| Material | Forbidden gap (eV) |
|---|---|
| Sr(ZnSb)2 | 0.27 |
| silver orthothioantimonite (Ag3SbS3) | 1.8 |
| Al0.2Ga0.8Sb | 0.94 |
| LaPd2Sb2 | 0 |
| HoNi0.92Sb | 0.15 |
| TmSbPd | 0.09 |
| Li3Sb (hexagonal) | 1.0 |
| Ba2DySbO6 | 4.52 |
| Pb9Sb22S42 | 1.48 |
| Ba2AlSbS5 | 2.57 |